Band-gap energy
- hexaindium heptasulfide: 0.64 eV
- indium sulphide: 2.0 eV